The bandgap is 0.95 eV for RbCuZrSe₃ and 4.39 eV for CuAlBr₃Cl.